Some typical values of the forbidden gap are 2.27 eV for MnPSe3, 1.6 eV for BaGe7P12, 0 eV for Pa and 0 eV for InPb.